BiTeCl (P63mc, hexagonal layered low-pressure phase): A1(LO) (first), linear coefficient at zero pressure by measurement -> value 6 cm-1/GPa
C2H6O6 (P21/c, powder): Pressure slope dν/dP of the infrared C=O stretching mode at 1680 cm-1 in α-oxalic acid dihydrate, from ambient pressure to 2 GPa (phase I); negative means softening under compression by measurement -> value -5.3 cm-1/GPa
C4H10N2O4 (P212121): Rise in wavenumber per GPa of hydrostatic pressure of the 133 cm-1 Raman lattice mode of L-asparagine monohydrate (linear fit below 2.1 GPa, a range that spans transitions reported at about 0.1, 0.6 and 1.3 GPa; positive = stiffening) by measurement -> value 11.7 cm-1/GPa
C10H8 (P21/c, 295 K): Pressure coefficient dν/dP of the intramolecular Raman mode at 1145.3 cm-1 (ambient); positive = stiffens under hydrostatic pressure by measurement -> value 3.1 cm-1/GPa
Os (P63/mmc, hcp, 300 K): E2g phonon, initial linear pressure coefficient (quadratic term -0.008 cm-1/GPa2) by measurement -> value 0.73 cm-1/GPa
TbCrO3 (Pnma, polycrystal): pressure coefficient of the Ag(1) Cr-O antistretching Raman mode by measurement -> value 5.3 cm-1/GPa
CaCrO4 (I41/amd, powder, 295 K): Average pressure coefficient of the Raman frequency of the antisymmetric Cr-O stretching modes (nu3) of zircon-type CaCrO4 under hydrostatic compression (not biaxial strain) from 0 to 4.3 GPa at room temperature; positive means the frequency rises with pressure by measurement -> value 5.22 cm-1/GPa
Cd(GaS2)2 (I-4, 295 K): Zero-pressure slope with hydrostatic pressure of the A-symmetry breathing Raman mode at 217 cm-1 (S atoms around the vacancy), linear term of a quadratic fit; positive means stiffening on compression by measurement -> value 7 cm-1/GPa